Reported measurements

- Ti3Al (P63/mmc): Share of dissolved Cr atoms that sit on the Ti sublattice of Al-rich D019 Ti3Al (58.9 at.% Ti, 36.2 at.% Al, 4.85 at.% Cr): 73 ± 6 % are on Ti sites and only 27 ± 3 % on Al sites, so Cr mostly replaces Ti rather than Al: value (experimental) 73.461 % of Cr atoms